Table 9. Band gap of some solids
Material	E_g (eV)
BaHfN2	2.17
hafnium diboride (HfB2)	0
hafnia	5.8
HfRh	0
Hf5Re24	0
HfS1.36Se0.64	1.66